Tl3VS4's band gap is approximately 1.8 eV. The conduction band of Tl2Mn2O7 lies 1.6 eV above its valence band. Tl4PbSe3 has a band gap of 0.34 eV. For TlSbSe2, the band gap is about 0.82 eV.